Gd2SO2 has a band gap of around 4.6 eV.

The conduction band of nickel orthovanadate lies 2.29 eV above its valence band.

Manganese orthotellurate has a wider band gap (2.6 eV) than K2V3O8 (0.5 eV).

Europia is a wide-gap material with a band gap of around 4.3 eV.

Another example is SrTi(PO4)2, with a band gap of around 3.6 eV.

CaFeOS has a band gap of around 1.43 eV.

KSc(SeO3)2 (E_g = 5.4 eV) is an insulator.

Copper metaborate exhibits a band gap of 4.0 eV.

With a band gap of 4.0 eV, Sr2WO5 is a wide-gap material.